Laboratory data

- Cu3N (Pm-3m, film, 295 K): electron mobility (experimental) 200 cm²/(V s)
- In2O3 (R-3c, film, 3.1e+17 carriers per cm³, Hall, 295 K): electron mobility (experimental) 241 cm²/(V s)
- SiC (P63mc, 4-layer polytype, 300 K): electron mobility (experimental) 900 cm²/(V s)
- MgIn2O4 (Fd-3m, film, 2.1e+21 carriers per cm³, Hall, 295 K): electron mobility (experimental) 14 cm²/(V s)